Hf2Se3S possesses a band gap of about 1.35 eV.

Rhenium sulfide selenide (ReSeS) exhibits a band gap of 1.39 eV.

CsInSe2 ($E_g$ = 2.81 eV) is a semiconductor.

The accepted value for the band gap of lead(II) selenite is approximately 3.17 eV.